Yb3In3Ge2Au has a band gap of 0 eV. It is a metal.

Al1.04In0.96P2 (E_g = 2.3 eV) is a semiconductor.

UAu2In is a metallic conductor, and has no band gap.

The valence and conduction bands of Ga0.8In1.2Se3 are separated by 2.19 eV.

With a band gap of about 1.8 eV, InTlSnS4 is a semiconductor.

The band gap of Al0.44In0.56P is 2.33 eV.

The conduction band of Cd3In2Te6 lies 1.16 eV above its valence band.

Ce3PdIn11 has a band gap of 0 eV. It is a metal.

The band gap of BaIn2O4 is about 2.8 eV.

Li2In2SiSe6 is a semiconductor. Its band gap is 2.54 eV.